P (black) has a 0.3 eV band gap. AsP is a narrow-gap material. Its band gap is 0.23 eV.